Experimental results

When Pu2C3 (I-43d) is measured, the unit cell is a = 8.13 Å, 13.4 Å³ per atom.